Table 5. Gap of some solids
Material	Eg (eV)
Cu₃BiS₃	1.2
Cu₂Lu	0
CeInCu₂	0
Ba3In2O5Cu2S0.5Se1.5	1.44